[lab-measured] LaSnRh (P-62m, from the heat capacity, on a single crystal): Sommerfeld coefficient = 11.15 mJ/(mol K²)
[lab-measured] CeB6 (Pm-3m, roughly, in the magnetically ordered state, at temperatures down to 0.3 K, by heat-pulse calorimetry, on a single crystal): Sommerfeld coefficient = 250 mJ/(mol K²)
[lab-measured] Mo5SiB2 (I4/mcm, from the heat capacity): Sommerfeld coefficient = 16.96 mJ/(mol K²)
[lab-measured] NiTe2 (P-3m1, at low temperatures, from the heat capacity, on a single crystal): Sommerfeld coefficient = 5.71 mJ/(mol K²)
[lab-measured] CoTe2 (Pnnm, below 7 K, from the heat capacity, on a single crystal): Sommerfeld coefficient = 12.45 mJ/(mol K²)
[lab-measured] PrInAg2 (Fm-3m, roughly, in a heavy-fermion state): Sommerfeld coefficient = 6500 mJ/(mol K²)
[lab-measured] Pb (Fm-3m): Sommerfeld coefficient = 2.98 mJ/(mol K²)
[lab-measured] LaNi5 (P6/mmm): Sommerfeld coefficient = 34.3 mJ/(mol K²)
[lab-measured] NiSi (Pnma): Sommerfeld coefficient = 1.73 mJ/(mol K²)
[lab-measured] NbC (Fm-3m, give or take 0.4, from the normal state's heat capacity, on a pressed powder): Sommerfeld coefficient = 3 mJ/(mol K²)
[lab-measured] LiFeAs (P4/nmm, above the critical temperature, by relaxation calorimetry, on a single crystal): Sommerfeld coefficient = 10 mJ/(mol K²)
[lab-measured] PdSn4 (Aea2, at low temperatures, by relaxation calorimetry, on a single crystal): Sommerfeld coefficient = 7 mJ/(mol K²)
[lab-measured] Al2NpPd5 (I4/mmm, from the heat capacity): Sommerfeld coefficient = 200 mJ/(mol K²)
[lab-measured] YNi4B (P6/mmm, at a low temperature, from the heat capacity): Sommerfeld coefficient = 14.1 mJ/(mol K²)
[lab-measured] UIn3 (Pm-3m): Sommerfeld coefficient = 50 mJ/(mol K²)
[lab-measured] LaSi (Pnma, from the low-temperature heat capacity, on a polycrystal): Sommerfeld coefficient = 5.34 mJ/(mol K²)
[lab-measured] Ba (Im-3m, from the heat capacity): Sommerfeld coefficient = 2.7 mJ/(mol K²)
[lab-measured] LaBe13 (Fm-3c, below 10 K, from the heat capacity, on a single crystal): Sommerfeld coefficient = 9.1 mJ/(mol K²)
[lab-measured] BiAu2 (Fd-3m, by low-temperature heat capacity, on a single crystal): Sommerfeld coefficient = 2.3 mJ/(mol K²)
[lab-measured] BeAu (P213, at a low temperature, from the heat capacity, on a polycrystal): Sommerfeld coefficient = 1.85 mJ/(mol K²)
[lab-measured] TaPbSe2 (P-6m2, from the heat capacity, on a single crystal): Sommerfeld coefficient = 5.96 mJ/(mol K²)
[lab-measured] Cr (Im-3m, roughly, from 1.8 to 10 K, from the specific heat): Sommerfeld coefficient = 1.3 mJ/(mol K²)
[lab-measured] MgCu2 (Fd-3m, from the heat capacity): Sommerfeld coefficient = 3.12 mJ/(mol K²)
[lab-measured] LaNiO3 (R-3c, on a single crystal): Sommerfeld coefficient = 11.7 mJ/(mol K²)
[lab-measured] LaInPt (P-62m, at a low temperature, from the heat capacity, on a polycrystal): Sommerfeld coefficient = 7.34 mJ/(mol K²)
[lab-measured] Mg (P63/mmc, from the heat capacity): Sommerfeld coefficient = 1.3 mJ/(mol K²)
[lab-measured] MoP (P-6m2, from the heat capacity, on a single crystal): Sommerfeld coefficient = 2.37 mJ/(mol K²)
[lab-measured] LaAlGe (I41md, below 10 K, from the heat capacity, on a single crystal): Sommerfeld coefficient = 0.93 mJ/(mol K²)
[lab-measured] NbGaNi2 (Fm-3m): Sommerfeld coefficient = 6.5 mJ/(mol K²)
[lab-measured] TiSi2 (Fddd, from 1.6 to 22 K, from the heat capacity, on a single crystal): Sommerfeld coefficient = 3.35 mJ/(mol K²)
[lab-measured] CeNi2 (Fd-3m, between 1 and 10 K, from the heat capacity): Sommerfeld coefficient = 24.9 mJ/(mol K²)
[lab-measured] LuOs3B2 (P6/mmm, from 2 to 10 K, from the heat capacity, on a polycrystal): Sommerfeld coefficient = 14.28 mJ/(mol K²)